Table 6. Energy gap of some solids
Material	$E_g$ (eV)
SiSe2	2.4
SiHO0.14	2.47